PbTe0.6Se0.35S0.05 possesses a bandgap of around 0.31 eV. AgTe3 is a metallic conductor, and has no bandgap.